| Material | Eg (eV) |
|---|---|
| Al2(FeSi)3 | 0.18 |
| YbAlO3 | 5.0 |
| Ce3Al | 0 |
| Ti3Al | 0 |
| Al1.04In0.96P2 | 2.3 |
| CdAl2S4 | 4.2 |
| ThAl3 | 0 |
| Ni3Al | 0 |
| Gd3Al5O12 | 5.87 |
| Th3Al2 | 0 |